Values from experiment

## BaMn2P2 (I4/mmm, powder, ThCr2Si2-type tetragonal, for Mn)
Measured results
ordered moment: 4.2 μB

## Ca2FeReO6 (P21/c, powder, monoclinic double perovskite, low-temperature phase 2, for Fe, 2 K)
Measured results
ordered moment: 4.2 μB

## EuCr2As2 (I4/mmm, tetragonal ThCr2Si2 type, for Cr)
Measured results
ordered moment: 1.7 μB

## TbScO3 (Pnma, orthorhombic distorted perovskite, for Tb, 2 K)
Measured results
ordered moment: 8.8 μB

## CoV2O4 (Fd-3m, spinel, ferrimagnetic, for Co, 5 K)
Measured results
ordered moment: 3.05 μB

## Sr2MnGe2O7 (P-421m, powder, for Mn, 2.5 K)
Measured results
ordered moment: 3.99 μB

## CeRh0.95Co0.05In5 (P4/mmm, for Ce, 1.5 K)
Measured results
ordered moment: 0.51 μB

## NdMnAsO (P4/nmm, powder, tetragonal ZrCuSiAs type, for Nd, 1.6 K)
Measured results
ordered moment: 1.94 μB